Some typical values of the bandgap are 1.2 eV for Ir3Si5, 0 eV for Nb0.6Ir0.4, 0 eV for V3Ir, 4.32 eV for K2Pb3C3O9F2, 1.65 eV for KTbSe4, 3.91 eV for KSr4B3O9, 10.8 eV for KF, 1.4 eV for KZrCuS3, 3.0 eV for K2Zn3Se4 and 0.15 eV for K0.3MoO3.